CsDyZnS3 is a wide-gap material whose band gap is 3.84 eV. Consider Li0.2Zn0.8Ge1.2Ga0.8N3, which has a band gap of around 3.16 eV. MgZn has no band gap: it is a metal. KZn2BO3Cl2 possesses a band gap of approximately 6.39 eV.